| Crystal | E_g (eV) |
|---|---|
| Y2S3 | 2.58 |
| BiYWO6 | 2.71 |
| Pt3Y7 | 0 |
| YSeBO2 | 3.45 |
| Cs2LiYBr6 | 5.7 |
| Y2Mo4O15 | 3.5 |
| YGe | 0 |
| Y | 0 |
| Y2Ti2O5S2 | 1.9 |
| Pt2Y | 0 |